How wide is the band gap in Na4SnS4? It's 3.25 eV.

The accepted value for the band gap of La3AsS5Br2 is about 2.83 eV.